Tl₃Bi₃(PS₄)₄ is a semiconductor. Its band gap is 1.88 eV.

The band gap of Cs₂CdGe₃S₈ is 3.38 eV.

TlInS₂ is known to have a band gap of about 2.2 eV.

BaHf0.057Zr0.943S3 has a 1.87 eV band gap.